Take the energy gap of SnI2(O3F)2 to be 4.08 eV. Tl6SI4 (E_g = 2.04 eV) is a semiconductor. It takes around 4.0 eV to lift an electron across the energy gap of rubidium iodate. Bi2BrIO2 is a semiconductor whose energy gap is approximately 1.86 eV. The energy gap in cesium titanium iodide (Cs2TiI6) amounts to 1.02 eV. The accepted value for the energy gap of strontium bromoiodide (SrIBr) is approximately 5.7 eV.